For cadmium osmate (Cd₂Os₂O₇), the band gap is 0.08 eV. What is the band gap of OsW₂? It has none, as it is a metal. The band gap of OsAsS is around 1.3 eV. ThOs₃B₂ is a metal (Eg = 0 eV).